The accepted value for the band gap of Ba2In2Si3O10S is 4.64 eV.

E_g(Sr2GaSbO6) = 3.83 eV.

Take the band gap of Li2B4O7 to be about 10.1 eV.

It takes about 4.6 eV to lift an electron across the band gap of Nd2O3.

The conduction band of Ag2MoO4 lies 3.38 eV above its valence band.

The band gap in CsTaWO6 amounts to 3.5 eV.